As measured, Lu3Al5O12 (Ia-3d) is found to have a melting point of 2333 K.
As measured, Rb1.6Cs0.4TeBr6 (Fm-3m) is found to have a melting point of 918 K.
As measured, ZrCr2 (P63/mmc) is found to have a melting point of 1943 K.
As measured, TlBiS2 (R-3m) is found to have a melting point of 1013 K.
As measured, Ti3Sn (P63/mmc) is found to have a melting point of 1943 K.
As measured, YAlO3 (Pnma) is found to have a melting point of 2173 K.
C4H11NO2 (Im-3m) was studied experimentally, and its melting point equals 380.6 K.
As measured, SbSeI (Pnma) is found to have a melting point of 725 K.
As measured, TlBr (Pm-3m) is found to have a melting point of 733 K.
Li2GeO3 (Cmc21) was studied experimentally, and its melting point equals 1512 K.
As measured, TlBiP2Se6 (P21/c, powder) is found to have a melting point of 817 K.
Lu2S3 (R-3c, polycrystal) was studied experimentally, and its melting point equals 2028 K.
NaNO3 (R-3m) was studied experimentally, and its melting point equals 581 K.
As measured, CsN3 (Pm-3m) is found to have a melting point of 583 K.
K2LaBr5 (Pnma) was studied experimentally, and its melting point equals 875 K.
Ni0.93S (P63/mmc) was studied experimentally, and its melting point equals 1272 K.
Dy2S3 (I-43d, polycrystal) was studied experimentally, and its melting point equals 1964 K.
As measured, LiFePO4 (Pnma) is found to have a melting point of 1249 K.
As measured, CrB2 (P6/mmm, roughly) is found to have a melting point of 2470 K.
Ho (P63/mmc) was studied experimentally, and its melting point equals 1745 K.
PbSiO3 (P2/c) was studied experimentally, and its melting point equals 1037 K.
As measured, LiCl (Fm-3m) is found to have a melting point of 883.1 K.
As measured, KZnF3 (Pm-3m) is found to have a melting point of 1143 K.
As measured, Np (Im-3m) is found to have a melting point of 910 K.